| Compound | E_g (eV) |
|---|---|
| ZrNi2Al | 0 |
| nickel aluminum oxide | 3.34 |
| Li5AlSe4 | 3.65 |
| CuAlBrCl3 | 4.39 |
| ytterbium dialuminide | 0 |
| Au5Al2 | 0 |
| AgAlSnSe4 | 1.85 |
| MnAl6 | 0 |
| LuAl3 | 0 |
| Cu2MnAl | 0 |